BPS4 has a 3.3 eV band gap.

Cs2Hg3S4 is characterized by a band gap of around 2.81 eV.

Another example is Ag3CuS2, with a band gap of 1.05 eV.

Sn2SbS1.8Se0.2I3 (E_g = 1.6 eV) is a semiconductor.

SrScCuS3 is a semiconductor. Its band gap is around 2.24 eV.

The valence and conduction bands of SnS2 are separated by 2.2 eV.